Reported measurements

NaAsF6 (Fm-3m): shift of the cubic-to-rhombohedral transition temperature with pressure by measurement -> value 310 K/GPa